The band gap of LaRh5 is 0 eV, as it is metallic.

LaBi2ClO4 (Eg = 2.79 eV) is a semiconductor.